Bismuth telluride bromide has a 0.62 eV band gap.

E_g(PbBi2Se4) = 0.32 eV.

Going from Ca6Sb0.94Bi1.06N2 to Ba2FeBiS5, the band gap rises from 1.1 eV to 1.28 eV.

The band gap of lead bismuth niobate (PbBi2Nb2O9) is 2.88 eV.

The band gap of silver bismuth selenide (AgBiSe2) is 0.6 eV.